CeTi2O6
Band gap: 2.7 eV

Mn(SbO2)2
Band gap: 2.65 eV

CsIO2F2
Band gap: 4.5 eV

La2NiO4
Band gap: 4.0 eV